It takes approximately 3.9 eV to lift an electron across the gap of Li2ZnSiS4. LaZn3P3 and Zn3GaInS6 have gaps of 0.4 and 3.26 eV, respectively. Ca(ZnSb)2 (E_g = 0.26 eV) is a narrow-gap material. YbCuGe is metallic, so its gap is 0 eV. Another example is NaYbSe2, with a gap of 1.9 eV.